{"formula": "GeTe (R3m, film): Ferromagnetic Curie temperature (approximate) of GeTe with 5% of the Ge replaced by Cr, in an epilayer grown at 250 degC; it depends strongly on growth temperature", "source": "lab-measured", "value [K]": 150}
{"formula": "MnPt3 (Pm-3m, polycrystal): Chemical ordering temperature of Cu and Mn on the Mn sublattice in Mn0.5Cu0.5Pt3 (half of the Mn in MnPt3 replaced by Cu): L1_2 with Cu and Mn mixed above, rock-salt-like Cu/Mn order (cubic ABC6 type, doubled cell) below", "source": "lab-measured", "value [K]": 1019}
{"formula": "Mn3GaN (Pm-3m, film, 30 nm): Neel temperature (approximate) of the non-collinear triangular antiferromagnetic order in a (001) film under about +0.46% biaxial tensile strain (in-plane a = 3.916 A, out-of-plane c = 3.891 A, against 3.898 A for the cubic bulk)", "source": "lab-measured", "value [K]": 345}
{"formula": "Fe3Si (Fm-3m, polycrystal): Ferromagnetic Curie temperature of Fe1.4Co1.6Si (53.3% of the Fe in Fe3Si replaced by Co)", "source": "lab-measured", "value [K]": 1058}
{"formula": "MnCoSi (Pnma, polycrystal): Ferromagnetic Curie temperature of orthorhombic MnCoSi1-xGex with 85% of the Si replaced by Ge (x = 0.85)", "source": "lab-measured", "value [K]": 352}
{"formula": "Ce(CuGe)2 (I4/mmm, film): Néel temperature (antiferromagnetic order) of a c-axis epitaxial CeCu2Ge2 film, about 51 nm thick, on MgO(100), against 4.15 K quoted for bulk crystals. The nominal in-plane lattice mismatch is about 1% in the tensile sense (substrate 4.21 Å, crystal 4.17 Å); the strain actually retained in the granular film was not reported", "source": "lab-measured", "value [K]": 3.87}
{"formula": "MnP (Pnma, film): Curie temperature (paramagnetic to ferromagnetic order) of a strained MnP film of upright nanorods about 100 nm long and 50 nm wide on Si(100); approximate, lower than the 292 K of bulk MnP, which the authors ascribe to strain, rod shape and surfaces together", "source": "lab-measured", "value [K]": 279}
{"formula": "Cr2CdSe4 (Fd-3m, polycrystal): Ferromagnetic Curie temperature of CdCr2Se4 with 10% of the Cd replaced by In (Cd0.9In0.1Cr2Se4), lowered from 130 K in the undoped compound", "source": "lab-measured", "value [K]": 114}
{"formula": "La(MnGe)2 (I4/mmm): Curie temperature (onset of net ferromagnetism) of LaMn1.3Fe0.7Ge2, with 35% of the Mn replaced by Fe, down from 325 K without Fe; no ferromagnetism remains at 40 to 50% Fe", "source": "lab-measured", "value [K]": 65}
{"formula": "BaTiO3 (R3m): Temperature of the first-order transition from rhombohedral to orthorhombic ferroelectric order, on warming, with 20% of the Ba replaced by Sr (about 198 K is quoted for pure BaTiO3)", "source": "lab-measured", "value [K]": 185}
{"formula": "GaFe (R-3m): Approximate onset temperature of magnetic ordering in rhombohedral FeGa with half of the Fe replaced by Cr (Cr0.5Fe0.5Ga); the order is assigned as ferrimagnetic from calculations only", "source": "lab-measured", "value [K]": 25}
{"formula": "CuGeO3 (Pmma): Néel temperature of the antiferromagnetic order induced in CuGeO3 by replacing 2.1% of the Cu (not Ge) with Zn", "source": "lab-measured", "value [K]": 4.2}
{"formula": "Te2Pd (P-3m1, polycrystal): Temperature of the first-order structural transition from trigonal to monoclinic (Te-Te dimers form on cooling) in PdTe2 with 55% of the Pd replaced by Au; there is no such transition with 45% Au or less", "source": "lab-measured", "value [K]": 240}
{"formula": "TiAu (Pm-3m, polycrystal): Néel temperature of the orthorhombic Pmma (B19) form of TiAu, below which it has long-range itinerant antiferromagnetic order (uncertainty 2 K)", "source": "lab-measured", "value [K]": 36}
{"formula": "CeRuPO (P4/nmm): Neel temperature (pressure-induced antiferromagnetic order) under 2.54 GPa of hydrostatic pressure, from a weak anomaly and so less accurate; at ambient pressure the crystal is ferromagnetic below 14 K", "source": "lab-measured", "value [K]": 4.81}
{"formula": "SrTiO3 (I4/mcm, film): Antiferrodistortive (TiO6 octahedral rotation) ordering temperature of SrTiO3 under tensile biaxial strain in a pseudocubic {100} plane, with the rotation axis lying in that plane: it rises from 105 K in the unstrained crystal and levels off at about 160-170 K for tensile strains up to +2% (the value is the lower end of that range)", "source": "lab-measured", "value [K]": 160}
{"formula": "FeCo2Ge (Fm-3m, polycrystal): Ferromagnetic Curie temperature of Co2FeGe with 1 Co atom in 8 replaced by Mn (Co1.75Mn0.25FeGe); 981 K is listed without Mn", "source": "lab-measured", "value [K]": 995}
{"formula": "NaCN (Pmmn, powder): Ferroelastic ordering temperature of the CN axes (cubic to Immm, above the Pmmn ground state) with 4% of the Na in NaCN replaced by K (288 K in pure NaCN)", "source": "lab-measured", "value [K]": 233}
{"formula": "NaCN (Pmmn, powder): Ferroelastic ordering temperature of the CN axes (cubic to Immm, above the antiferroelectric Pmmn ground state) in pure NaCN, the reference for K substitution", "source": "lab-measured", "value [K]": 288}
{"formula": "GdBi (Fm-3m, film): Néel temperature (antiferromagnetic, type II in the bulk) of an epitaxial GdBi(111) film on BaF2(111) with about 0.2% lattice strain (the (111) spacing is expanded, which implies in-plane compression); the unstrained bulk crystal orders at 28 K. The source does not attribute the difference to strain", "source": "lab-measured", "value [K]": 30}
{"formula": "LaCrGe3 (P63/mmc): Ferromagnetic Curie temperature under 0.21 GPa of hydrostatic pressure, not biaxial strain: lowered to 86 K from 89.5 K at ambient pressure", "source": "lab-measured", "value [K]": 86}
{"formula": "GaFeCo2 (Fm-3m, polycrystal): Ferromagnetic Curie temperature of L21 Co2CrGa, the end member with all of the Fe replaced by Cr (down from 1093 K in Co2FeGa)", "source": "lab-measured", "value [K]": 495}
{"formula": "Te2Mo (P21/m, film, 7 layers): Upper end of the 150 to 120 K window in which one 7-layer MoTe2 flake changed stacking order from monoclinic 1T' to orthorhombic Td on cooling; lower than the bulk value of about 250 K, and other 7-layer flakes transformed partly or not at all down to 10 K", "source": "lab-measured", "value [K]": 150}
{"formula": "Eu(CoP)2 (I4/mmm, powder): Neel temperature of the antiferromagnetic (presumably helical) order of Eu in EuCo2P2 with 20% of Co replaced by Ni, down from 67.9 K undoped", "source": "lab-measured", "value [K]": 60.15}
{"formula": "Fe3GeTe2 (P63/mmc, powder): Ferromagnetic Curie temperature of Fe2.92GeTe2, with 0.08 vacancies per formula unit on the 11-fold Fe(2) site", "source": "lab-measured", "value [K]": 220}
{"formula": "InSb (F-43m, film): Approximate ferromagnetic Curie temperature of InSb with 16% of the In replaced by Fe", "source": "lab-measured", "value [K]": 335}
{"formula": "MnAsRh (P-62m): Temperature of the first-order transition, on warming, from the non-collinear antiferromagnetic ground state (AF I: ferromagnetic (001) Mn planes, period 4c) to the canted state with ferromagnetic and antiferromagnetic components", "source": "lab-measured", "value [K]": 158}
{"formula": "BaCo2As2 (I4/mmm): Upper limit on any magnetic ordering temperature, not a transition: the crystal stays paramagnetic, with no static ferromagnetic or antiferromagnetic order of the Co spins (no magnetic broadening of the 75As NMR lines) down to this lowest measured temperature", "source": "lab-measured", "value [K]": 1.6}
{"formula": "K2SnCl6 (P4/mnc, powder): Temperature of the transition from cubic Fm-3m (stable above) to tetragonal P4/mnc (stable below), with staggered rotation of the SnCl6 octahedra about c; consistent with second order", "source": "lab-measured", "value [K]": 263}
{"formula": "Cu2Te2Cl2O5 (P-4, powder): Néel temperature (incommensurate helical antiferromagnetic order) with all the Cl of Cu2Te2O5Cl2 replaced by Br, down from 18.2 K without Br", "source": "lab-measured", "value [K]": 11.4}
{"formula": "GeTe (R3m): Temperature of the structural (polar rhombohedral to cubic) phase transition of iodine-doped GeTe1-xIx, one value reported for the doped samples of a series with nominal x = 0.01 to 0.2; iodine lowers it by 40 K from 690 K in undoped GeTe", "source": "lab-measured", "value [K]": 650}
{"formula": "Co (Fm-3m): Ferromagnetic Curie temperature of disordered fcc Co with 25 at.% of the Co replaced by Pt, down from 1388 K in pure fcc Co", "source": "lab-measured", "value [K]": 1100}